- CuInSe2 (I-42d): order-disorder temperature (experimental) 1083 K
- FeNi3 (Pm-3m): order-disorder temperature (experimental) 770 K